The band gap of CoBi3 is 0 eV, as it is metallic. Another example is CoSb2, with a band gap of 0.17 eV. Li2Co(WO4)2 possesses a band gap of 2.96 eV. The band gap of Mn2CoGa is 0 eV, as it is metallic.